Band gap
- Yb(MnSb)2: 0.4 eV
- manganese(II) carbodiimide: 3.4 eV
- Ni4Mo: 0 eV
- BMo2: 0 eV
- RhMo: 0 eV
- Ba2MgMoO6: 2.7 eV